The energy gap of hafnium triselenide (HfSe₃) (1.02 eV) is narrower than that of Ba₂GaSe₄ (1.63 eV).